Consider GeS0.79Se0.21, which has a bandgap of around 1.49 eV.

The bandgap in Cs6Sn2Se4(PSe5)2 amounts to 2.09 eV.

The bandgap in CsH3(SeO3)2 amounts to 4.77 eV.

For BaMo6Se8, the bandgap is zero.